The conduction band of Sr₂V₂Se₃O₁₃ lies 2.96 eV above its valence band. The band gap of Cs₂NaVCl₆ is around 2.64 eV. V₄O₇ has a band gap of around 0.15 eV. TlV₆S₈ is a metal, with no band gap.